The conduction band of CsZnDyTe3 lies around 2.12 eV above its valence band.

Sr2Ni0.4Zn0.6TeO6 is known to have an energy gap of 3.86 eV.

It takes 2.26 eV to lift an electron across the energy gap of zinc telluride.

With an energy gap of 2.6 eV, manganese orthotellurate (Mn3TeO6) is a semiconductor.

The accepted value for the energy gap of ZnS0.5Te0.5 is approximately 2.36 eV.

SnSe0.7Te0.3 possesses an energy gap of 0.64 eV.

It takes around 1.72 eV to lift an electron across the energy gap of Cd0.9Be0.1Te.

The conduction band of bismuth tellurochloride (BiTeCl) lies around 0.7 eV above its valence band.

The conduction band of PbTb2Te4 lies around 0.49 eV above its valence band.

Bismuth tellurium bromide's energy gap is about 0.62 eV.